NaHfCuS3
Bandgap: 1.5 eV

HfB2
Bandgap: 0 eV

CuGe2Hf
Bandgap: 0 eV

Hf
Bandgap: 0 eV

K4Hf3Se14
Bandgap: 2.02 eV

BaHf0.365Zr0.635S3
Bandgap: 1.89 eV

HfSi2
Bandgap: 0 eV

Hf3N4
Bandgap: 1.8 eV

Cs2HfCl6
Bandgap: 5.6 eV

Hf2Ge
Bandgap: 0 eV